The valence and conduction bands of Cs2InAgBr6 are separated by about 2.36 eV.

Another example is Ga0.85In0.15Se, with a band gap of approximately 1.89 eV.